neodymium tin oxide
Band gap: 3.5 eV

Cs2SnCl5.6Br0.4
Band gap: 3.87 eV

Cu₂BaSnSe₂S₂
Band gap: 1.63 eV

stannous telluride
Band gap: 0.18 eV